Table 4. Gap of some solids
Material	E_g (eV)
Ga₅V₂	0
AgGaSiSe₄	2.63
Eu₂Ga₃Ir	0
CoGa₃	0
Ga₂O₃ (β)	4.85
(K₃I)SmB₁₂(GaS₄)₃	2.35